Values from experiment

| compound | value [10^-5 (relative length change ΔL/L)], lab-measured |
|---|---|
| MnSe2 (Pa-3, powder, 47.4 K): Discontinuous relative change in length of polycrystalline MnSe2 on cooling through the Néel point (47.4 K) from the paramagnetic to the antiferromagnetic state, divided by the length at 273 K; negative means the ordered state is shorter | -6.5 |